| Compound | Bandgap (eV) |
|---|---|
| calcium niobium oxynitride | 2.0 |
| lithia | 8.0 |
| Na2HC3N3O3 | 5.06 |
| lead(IV) oxide | 1.7 |
| Ba2ScTaO6 | 4.66 |
| Pb3Nb2O8 | 2.72 |
| LiNb0.75Ta0.25O3 | 4.1 |
| KTiAsO5 | 3.29 |
| Nd3WO6Cl3 | 3.66 |
| yttrium oxyorthosilicate (Y2SiO5) | 6.69 |